BaGa₂GeS₆ is a wide-gap material. Its gap is about 3.26 eV. The accepted value for the gap of Hg₄BiS₂Cl₅ is 2.52 eV.